The accepted value for the bandgap of CrSbS₃ is 0.9 eV. Ni₃S₂ has no bandgap: it is a metal.